Tb4O4Se3 has an energy gap of about 1.38 eV. Tb2O3 is known to have an energy gap of 3.8 eV.